For Li0.2Zn0.8Ge1.2Ga0.8N3, the band gap is 3.16 eV. Ag2GeTe3 is known to have a band gap of 0.25 eV.